Ba3GeO
Bandgap: 0.58 eV

Sr3GeOSe4
Bandgap: 3.52 eV

Na2SrGeS4
Bandgap: 3.8 eV

Cu2.09Zn1.06Ge0.95Se4
Bandgap: 1.31 eV

GePtYb
Bandgap: 0 eV

SrGeO3 (Pm-3m)
Bandgap: 2.7 eV